Some typical values of the bandgap are 4.09 eV for LiNb0.3Ta0.7O3, 4.0 eV for strontium bismuth tantalum oxide, 4.6 eV for La3TaO7 and 0 eV for tantalum triselenide (TaSe3).